| Material | Band-gap energy (eV) |
|---|---|
| Zn0.83Cd0.17Se | 2.49 |
| Eu(CdP)₂ | 1.23 |
| SrCdSiS₄ | 3.61 |
| Cd3As1.32P0.68 | 0.23 |
| Cd0.95Be0.05Te | 1.64 |
| Ag₅Cd₈ | 0 |
| Cd(LuS₂)₂ | 2.5 |
| CdGa₂S₄ | 3.44 |
| SrCdGeS₄ | 2.6 |
| LaCd₃P₃ | 0.73 |